For Fe₃Al, the band gap is zero. CuAlS₂ and Gd₃Ga₃Al₂O₁₂ have band gaps of 3.5 and 5.96 eV, respectively. What is the band gap of FeGa2.634Al0.366? It is around 0.4 eV. NbNi₂Al has a band gap of 0 eV. It is a metal. The accepted value for the band gap of Al₂₃O₂₇N₅ is 6.2 eV. UAl₂ is metallic, so its band gap is 0 eV. For Cu1.1Al0.9Se1.9, the band gap is 2.61 eV. Al₈Fe₄Np is a metal, with no band gap. The band gap of Cs₂AgF₄ is 2.2 eV.